Band gap
- PrRh2Si2: 0 eV
- C2RhU2: 0 eV
- Ce2Ge5Rh3: 0 eV
- GdRh3C: 0 eV
- PuRh3: 0 eV
- CeRhGe3: 0 eV
- RhP2: 1.0 eV
- UAlRh: 0 eV
- Nb3Rh: 0 eV
- ScRh2: 0 eV